Ti3Bi is a metal, with no bandgap.

Consider SnBi2S4, which has a bandgap of about 0.54 eV.

$E_g$(Bi2Mo3O12) = 2.88 eV.

Bi12SnO20 possesses a bandgap of approximately 2.86 eV.

BaBi4Ti4O15's bandgap is around 3.3 eV.

The conduction band of Bi4Ti3O12 lies 3.1 eV above its valence band.